Bi₂Ga₄O₉'s band gap is 2.75 eV.

GaN is a wide-gap material. Its band gap is about 3.4 eV.

ZnGeGaN₃ is known to have a band gap of 3.03 eV.

Na₂Ga₂SnS₆'s band gap is 2.29 eV.

How wide is the band gap in BaGa₂SiSe₆? It's approximately 2.88 eV.

The band gap is 2.34 eV in Zn0.9Mn0.1Ga2Se4, against 0.7 eV in GaSb.

AgGaSnSe₄ has a band gap of approximately 1.7 eV.

Ga₄Pb₄GeS₁₂ possesses a band gap of 2.35 eV.

Take the band gap of CuIn0.88Ga0.12Se2 to be around 1.02 eV.